Another example is Co0.6Zn0.4Fe2O4, with a bandgap of 1.32 eV.

The bandgap of Co3B is 0 eV, as it is metallic.